Band gap
- CoTiO3: 2.25 eV
- PtTi3: 0 eV
- Fe2TiO4: 2.12 eV
- LiCu3TiTe4: 1.34 eV
- Ti2GeC: 0 eV
- Cs2TiBr2I4: 1.04 eV